The valence and conduction bands of LaBiSSeO are separated by 0.5 eV. Cs3(Sb0.43Bi0.57)2Br9 is a semiconductor. Its gap is approximately 2.11 eV. BiI3 exhibits a gap of approximately 1.7 eV. AgBi is metallic, so its gap is 0 eV.